Laboratory data

LaPb3 (Pm-3m, 298 K) | lab-measured | linear thermal expansion coefficient 18 10⁻⁶/K
AlN (P63mc, 295 K) | lab-measured | linear thermal expansion coefficient 2.6 10⁻⁶/K